Ni3Sn2S2
Band gap: 0 eV

KSnSb
Band gap: 0.54 eV